The accepted value for the energy gap of RhAsSb is 0.4 eV.

In3As1.989P1.011 has a 0.7 eV energy gap.

The valence and conduction bands of zinc tin diarsenide (ZnSnAs₂) are separated by around 0.7 eV.

The energy gap in boron arsenide (BAs) amounts to 1.82 eV.